{"formula": "LaScO3 (Pnma)", "source": "lab-measured", "Ce3+ Stokes shift [eV]": 0.8}